HfNCl has a 3.5 eV energy gap.

Hf3SeS5 has a wider energy gap (1.73 eV) than HfS1.36Se0.64 (1.66 eV).

HfO2 is an insulator. Its energy gap is about 5.8 eV.